Cu3V2O8 is characterized by an energy gap of 2.0 eV.

For Fe1.4Ga0.6O3, the energy gap is 2.46 eV.

Ca12Al14O33 has an energy gap of about 7.0 eV.

NiOOH's energy gap is about 1.75 eV.